Band gap
- OsAsS: 1.3 eV
- RbOs2O6: 0 eV
- AsOsZr: 0 eV
- CeOs4P12: 0.3 eV
- Cr3Os: 0 eV
- NaOsO3: 0.1 eV